Table 8. Bandgap of some solids
Material	$E_g$ (eV)
BYNO	3.8
SrLa₂Ti₃O₁₀	3.14
MgCu₂O₃	1.0
NdCuTeO	2.26